Experimental results

Q: What unit cell has been measured for PrCoGe (P4/nmm)?
A: a = 4.149 Å, c = 6.856 Å, 19.67 Å³ per atom.

Q: What unit cell has been measured for LaOF (R-3m, powder)?
A: a = 4.052 Å, c = 20.211 Å.

Q: What unit cell has been measured for Bi9I2 (P21/m)?
A: 36.59 Å³ per atom.

Q: What unit cell has been measured for C6H6NTe (P-1, 93 K)?
A: 11.63 Å³ per atom.

Task: give the experimental result for Yb2Sn2O7 (Fd-3m).
Answer: unit cell a = 10.308 Å

Q: What unit cell has been measured for SmVO4 (I41/amd, powder)?
A: a = 7.26 Å, c = 6.39 Å.

Q: What unit cell has been measured for TlHg3Sb2Br3 (Pbcm)?
A: a = 6.61 Å, b = 13.112 Å, c = 13.071 Å, 31.47 Å³ per atom.

Q: What unit cell has been measured for CaFe(SiO3)2 (C2/c, 298 K)?
A: a = 9.845 Å, b = 9.029 Å, c = 5.245 Å.

Task: give the experimental result for HoCo2B2 (I4/mmm, powder).
Answer: unit cell a = 3.552 Å, c = 9.251 Å

Q: What unit cell has been measured for NdAu3Al7 (R-3c, 295 K)?
A: c = 21.044 Å.

Task: give the experimental result for Cs4MnAs2S8 (P-1, 293 K).
Answer: unit cell 32.19 Å³ per atom

Q: What unit cell has been measured for C16H12O4S10 (P-1, 110 K)?
A: a = 8.76 Å, b = 10.072 Å, c = 25.881 Å.

Q: What unit cell has been measured for KSr4B3O9 (Ama2, 296 K)?
A: a = 11.025 Å, b = 11.977 Å, c = 6.872 Å, 13.34 Å³ per atom.

Task: give the experimental result for LaFePO (P4/nmm, powder, 298 K).
Answer: unit cell a = 3.963 Å, c = 8.509 Å

Q: What unit cell has been measured for C14H11OS2 (P21/c, 173 K)?
A: 10.96 Å³ per atom.

Task: give the experimental result for Tb3Co29Si4B10 (P4/nmm).
Answer: unit cell a = 11.194 Å, c = 7.862 Å, 10.71 Å³ per atom

Q: What unit cell has been measured for GdNiC2 (Amm2)?
A: a = 3.649 Å, b = 4.518 Å, c = 6.077 Å.

Task: give the experimental result for Mg3(PO4)2 (P21/c, powder, farringtonite, Mg3(PO4)2-I, P21/n setting, 298 K).
Answer: unit cell a = 7.604 Å, b = 8.239 Å, c = 5.079 Å

Task: give the experimental result for Sr6Ti5O16 (I4/mmm, film, 300 nm).
Answer: unit cell c = 43.68 Å

Task: give the experimental result for LiAl0.1Zn0.9 (Fd-3m).
Answer: unit cell a = 6.224 Å

Q: What unit cell has been measured for BaYb2CoO5 (Pnma)?
A: a = 12.138 Å, b = 5.662 Å, c = 7.004 Å.

Q: What unit cell has been measured for Ba3Sn2P4 (P21)?
A: 30.63 Å³ per atom.

Q: What unit cell has been measured for CaGe0.25Si0.75O3 (P-1)?
A: a = 7.114 Å.

Task: give the experimental result for NdRh3B2 (P6/mmm, hexagonal CeCo3B2-type, 293 K).
Answer: unit cell a = 5.453 Å, c = 3.111 Å